compound	unit cell (lab-measured)
Li0.78CoO2 (R-3m)	a = 2.815 Å, c = 14.161 Å
Ni0.92Sn0.08 (Fm-3m)	a = 3.596 Å
Sr2LiScB4O10 (P21/c)	11.08 Å³ per atom
BiIO (P4/nmm)	a = 4.01 Å, c = 9.14 Å, 24.50 Å³ per atom